Gap
- CuAlBr4: 4.39 eV
- CaAlSiN3: 4.91 eV
- NiAl2O4: 3.34 eV
- AlLa: 0 eV
- Nb3Al: 0 eV
- Al2Lu: 0 eV